SmMo₆Se₈ is a metallic conductor, and has no band gap. With a band gap of 2.7 eV, Sr₂CaMoO₆ is a semiconductor. The band gap of MoTe₂ (1.0 eV) is narrower than that of Ca0.95Mn0.05MoO4 (3.76 eV). PrMo₆Se₈ has a band gap of 0 eV. It is a metal. Li₂CuMo₂O₈ exhibits a band gap of about 1.54 eV.